Band gap
- ScV0.5P0.5O4: 3.46 eV
- V: 0 eV
- ScVO4: 3.49 eV
- BaV2SeO8: 2.13 eV